AuZn₃ has a band gap of 0 eV. It is a metal. Ti₃Au is metallic, so its band gap is 0 eV. Niobium arsenide is a metal ($E_g$ = 0 eV). The band gap of LaFe₄As₁₂ is 0 eV, as it is metallic.